The band gap of CuCrSnSe₄ is 0.5 eV. Rb₂SnBr₃Cl₃ has a band gap of approximately 3.14 eV.